The band gap is 0 eV for Mo2N, 5.25 eV for Ba3Si6O12N2, 3.24 eV for Bi2O2(OH)(NO3), 1.8 eV for Hf3N4, 1.5 eV for CuTaN2, 3.5 eV for HfNCl, 2.65 eV for Zn0.51Ga0.49N0.49O0.51, 0.93 eV for Ti3N4, 0 eV for LaNi2AsN and 2.83 eV for Zn0.76Ga0.24N0.24O0.76.